Values from experiment

Experiments find that Fe2CuO4 (Fd-3m, powder, 298 K) has a unit cell of a = 8.405 Å.
Experiments find that SmFe0.2Cr0.8O3 (Pnma, orthorhombic perovskite, Pnma setting) has a unit cell of a = 5.488 Å, b = 7.639 Å, c = 5.368 Å.
Experiment gives KCN (Pmmn, powder, 45 K) a unit cell of b = 6.074 Å.
Experiment gives Mg0.92Ni0.08Ta2O6 (P42/mnm) a unit cell of a = 4.718 Å, c = 9.204 Å.
Experiment gives La2MnFeO6 (Pnma) a unit cell of a = 5.518 Å, b = 7.811 Å, c = 5.531 Å.
Experiment gives HfP2 (Pnma, orthorhombic PbCl2-type, Pnma setting, 300 K) a unit cell of a = 6.48 Å, b = 3.51 Å, c = 8.69 Å.
Experiment gives TaAlO4 (Pbcn) a unit cell of a = 4.473 Å, b = 11.308 Å, c = 4.775 Å, 10.06 Å³ per atom.
Experiment gives H9C4N (P21/c, 135 K) a unit cell of 8.05 Å³ per atom.
Experiments find that CuGaSe2 (I-42d, nanostructure) has a unit cell of a = 5.604 Å.
Experiments find that Tl3Fe2S4 (Pnma) has a unit cell of a = 7.38 Å, b = 10.73 Å, c = 11.14 Å, 24.50 Å³ per atom.
Experiments find that H5C4SBrN2 (Pbca, 295 K) has a unit cell of a = 8.687 Å, b = 13.624 Å, c = 11.55 Å, 13.14 Å³ per atom.
Experiment gives Ba2LiOsO6 (Fm-3m, powder, 10 K) a unit cell of a = 8.079 Å.